The conduction band of C₄H₁₉Cs₁₉Hg₇N₄Se₁₉ lies about 2.1 eV above its valence band.

CsCu₅S₃'s bandgap is about 1.41 eV.

Cs₃Cu₂I₅ is a wide-gap material with a bandgap of 3.8 eV.

CsPbBr0.9Cl2.1 is a semiconductor. Its bandgap is approximately 2.72 eV.

How wide is the bandgap in cesium molybdenyl iodate? It's around 3.1 eV.

Cs₂SnI₂Cl₂ is characterized by a bandgap of around 2.62 eV.

CsCuZrS₃ is a semiconductor whose bandgap is around 1.42 eV.

Cesium hexachlorostannate has a wider bandgap (3.9 eV) than Cs3Bi0.96Sb1.04Br9 (2.47 eV).

It takes around 3.1 eV to lift an electron across the bandgap of CsHgNCl₂O₃.